The bandgap in ScBr3 amounts to 3.5 eV. ScRuSi is a metal, with no bandgap.